Take the band gap of Cs2HgSe2(H2O)2 to be 2.4 eV.

Consider Na2HC3N3O3, which has a band gap of 5.06 eV.

GdBrH2 is a semiconductor. Its band gap is 2.66 eV.

Europium dihydride has a 1.85 eV band gap.